Take the bandgap of BaSn(PO₄)₂ to be around 3.65 eV.

BaGa₄Se₇ exhibits a bandgap of approximately 2.64 eV.

What is the bandgap of Ba₂Pt₉B₆? It has none, as it is a metal.

Ba(CuSe)₂ ($E_g$ = 1.63 eV) is a semiconductor.